Table 2. Band gap of some solids
Material	Eg (eV)
Li2SrTa2O7	3.9
BiB2O4F	4.43